formula & method & unit cell \\
\hline
CeRhZn (Pnma) & experiment & a = 7.351 Å, b = 3.964 Å, c = 16.321 Å \\
Cs2PdC2 (P-3m1, powder) & experiment & a = 5.633 Å \\
Co2Fe0.7Cr0.3Si (Fm-3m, cubic L2_1 Heusler, 300 K) & experiment & a = 5.64 Å \\
Sr3Ti2O5F4 (I4/mmm, powder, 295 K) & experiment & a = 3.909 Å, c = 23.374 Å \\
Cu2C2N4H3SCl (C2/c, 296 K) & experiment & 13.33 Å³ per atom \\
Mn3RhN (Pm-3m, 295 K) & experiment & a = 3.928 Å \\
Pt2.016Ir0.012Fe0.983Ni0.962Cu0.027 (P4/mmm) & experiment & a = 2.74 Å \\
Ag7P3PbS12 (P21/c, 293 K) & experiment & 21.37 Å³ per atom \\
C8H8BrN3O2S (P-1, 292 K) & experiment & 11.59 Å³ per atom \\
KUCuS3 (Cmcm, 293 K) & experiment & a = 3.971 Å, b = 13.894 Å, c = 10.29 Å, 23.66 Å³ per atom \\
CePt (Cmcm) & experiment & a = 3.884 Å, b = 10.845 Å, c = 4.516 Å, 23.78 Å³ per atom \\
FeN4S4Cl3 (P21/c) & experiment & 21.67 Å³ per atom \\
BaGaB4H3O10 (P-1, 296 K) & experiment & 10.79 Å³ per atom \\
CeI4O12 (P42/n) & experiment & a = 9.9 Å, c = 5.32 Å, 15.34 Å³ per atom \\
Ba4Tl2Cu2HgO10 (I4/mmm) & experiment & a = 3.858 Å, c = 42.203 Å, 16.53 Å³ per atom \\
Ca2ZnN2 (I4/mmm) & experiment & a = 3.583 Å, c = 12.658 Å, 16.26 Å³ per atom \\
Pr2Ru2O7 (Fd-3m, powder, 300 K) & experiment & a = 10.369 Å \\
Ti3Au (Pm-3m) & experiment & a = 4.147 Å, 17.83 Å³ per atom \\
C11H8F3OS (P-1, 298 K) & experiment & 11.29 Å³ per atom \\
Ba2FeSi2O7 (P-421m, powder, 300 K) & experiment & a = 8.326 Å, c = 5.34 Å \\
Ga1.6In0.4O3 (C2/m, monoclinic beta-Ga2O3 type, C2/m setting) & experiment & a = 12.514 Å, b = 3.114 Å, c = 5.882 Å \\
NbReSi (Ima2, orthorhombic FeSiTi-type, Ima2 setting, 300 K) & experiment & a = 6.925 Å, b = 11.671 Å, c = 6.693 Å \\
CdH6C3O6 (C2/c, 293 K) & experiment & 9.90 Å³ per atom \\
Li4Be3P3ClO12 (P-43n, 298 K) & experiment & a = 8.027 Å, 11.24 Å³ per atom \\
CuH8C4S2O12F6 (P-1, 293 K) & experiment & 11.55 Å³ per atom \\
Fe12As5 (R3) & experiment & a = 6.785 Å, c = 16.301 Å, 12.74 Å³ per atom \\
UGe2 (Cmmm) & experiment & a = 4.018 Å, b = 15.083 Å, c = 4.098 Å \\
Rb2CaH4 (I4/mmm) & experiment & a = 4.507 Å, c = 14.863 Å, 21.57 Å³ per atom \\
YCo6Ge6 (P6/mmm, 295 K) & experiment & a = 5.096 Å \\
Ti2Cd (I4/mmm, powder) & experiment & a = 2.865 Å, c = 13.42 Å \\
LaSrCrO4 (I4/mmm, tetragonal K2NiF4-type layered perovskite, 300 K) & experiment & a = 3.872 Å, c = 12.516 Å \\
LaAl2 (Fd-3m) & experiment & a = 8.153 Å \\